The accepted value for the energy gap of Mg2Ge0.8Si0.2 is around 0.71 eV.

Silicon diphosphide (SiP2) is a semiconductor. Its energy gap is around 2.0 eV.

For Cu2BaSnSeS3, $E_g$ = 1.8 eV.

$E_g$(Na4SnSe4) = 2.17 eV.

The conduction band of ZnLa2Se4 lies 1.86 eV above its valence band.

NdMo6Se8 is a metal ($E_g$ = 0 eV).